Experiments find that ScCo2Sn (Fm-3m, for Co, 5 K) has an ordered moment of 0.55 μB.
Experiments find that FeAu3 (Fm-3m, for Au) has an ordered moment of 0.1 μB.
Experiment gives Co2SnO4 (Fd-3m, for Co, 1.6 K) an ordered moment of 1.97 μB.
Experiment gives CsCr0.94Fe0.06F4 (P-62m, for Cr, 1.5 K) an ordered moment of 1.66 μB.
Experiments find that CrSe (P63/mmc, powder, for Cr, in the basal plane) has an ordered moment of 2.9 μB.
Experiment gives Ba2Y(CuO2)3 (P4/mmm, on the magnetic Cu site, the largest, by neutron diffraction, for Cu) an ordered moment of 0.66 μB.
Experiments find that YbCo2Si2 (I4/mmm, polycrystal, for Yb) has an ordered moment of 1.4 μB.
Experiments find that Ba2NiMoO6 (Fm-3m, by neutron diffraction, on a powder, for Ni) has an ordered moment of 2.04 μB.